Table 1. Band gap of some solids
Material	Eg (eV)
BaCu3InS4	2.02
Ba4In8Sb16	0.1
Au5Ba	0
BaZr0.8Sn0.2O3	4.5
BaHf0.64Zr0.36S3	1.96
Ba3GeO	0.58